How wide is the band gap in ZrGeTe₄? It's around 0.5 eV. Palladium monotelluride has a band gap of 0 eV. It is a metal.